| composition | unit cell, experimental |
|---|---|
| Ca2PN3 (Cmce, powder) | a = 5.191 Å, b = 10.316 Å, c = 11.289 Å |
| SnTe0.75Se0.25 (Fm-3m, rock salt (NaCl type), 300 K) | a = 6.219 Å |
| GdCoNi4 (P6/mmm) | a = 4.92 Å, c = 3.969 Å |
| Ba2PrNbO6 (P21/c) | 15.77 Å³ per atom |
| Cu2SnS1.5Se1.5 (Cc) | a = 6.77 Å |
| Mg0.9Ni0.1Fe2O4 (Fd-3m, 300 K) | a = 8.354 Å |
| LiEuAsS3 (P21/c, 100 K) | 21.55 Å³ per atom |
| Rh3Pb2Se2 (R-3m) | c = 14.44 Å |
| La2Si3Rh (P63/mmc) | a = 8.233 Å, c = 8.594 Å |
| Li2Be2H4NF7 (Pnma) | a = 10.045 Å, b = 12.337 Å, c = 4.932 Å, 9.55 Å³ per atom |
| MnSeO3 (P21/c, 293 K) | 14.35 Å³ per atom |
| CeB2Ru2 (F222) | a = 6.486 Å, b = 9.057 Å, c = 10.026 Å, 14.73 Å³ per atom |